For CePd2Al3, the band gap is zero.

LuPd2Sn is a metal, with no band gap.

LaPd2As2 is a metal (Eg = 0 eV).

YPd3 is a metal, with no band gap.